GeS0.46Se0.54 is a semiconductor whose band gap is 1.36 eV. For Y5Ge3, the band gap is zero.